Y2C2Br2 has no bandgap: it is a metal.

The valence and conduction bands of Cs2TiBr2I4 are separated by 1.04 eV.

Pb2.8SBr1.8I1.9 exhibits a bandgap of 2.29 eV.

The conduction band of Cs2NaLa0.995Ce0.005Br6 lies approximately 5.95 eV above its valence band.